Consider Ge2SeS, which has a bandgap of around 1.28 eV. LiInSe2 exhibits a bandgap of about 2.86 eV. CuGa0.95In0.05Se2 exhibits a bandgap of 1.65 eV. It takes about 2.58 eV to lift an electron across the bandgap of Ba3SiSe5.